compound, source, value [A^3 per Mn atom]
"Fe (Im-3m): Relaxation volume of substitutional Mn in bcc Fe: change in crystal volume per Fe atom replaced by Mn, V0*(3/a0)*da/dx, from the measured slope of lattice parameter with Mn fraction x (positive = lattice expands); the lower of two quoted X-ray values", experimental, 0.58